The forbidden gap is 2.85 eV for Cs3Sb1.7Bi0.3Cl9, 0.3 eV for Eu(MgBi)2, 2.83 eV for Cs3Sb0.96Bi1.04Cl9 and 2.88 eV for Bi2Mo3O12.